Some typical values of the band gap are 4.32 eV for ZnCN2, 0 eV for ThNiAsN, 3.6 eV for SrSi6N8 and 0 eV for Mn3AlN.